| Material | E_g (eV) |
|---|---|
| Na3CuSnSe4 | 2.07 |
| NaSn0.5Mn0.5S2 | 0.7 |
| Na4SnSe4 | 2.17 |
| Na8Sn2(Ge2S6)2 | 2.06 |
| Cu2BaSnSe4 | 1.72 |
| SnP2S6 | 2.3 |
| Sn0.97Ni0.03O2 | 3.76 |
| Li2MnSn3S8 | 1.28 |
| LiLa3SnS7 | 2.4 |
| Cu2ZnSn0.3Ge0.7S4 | 1.98 |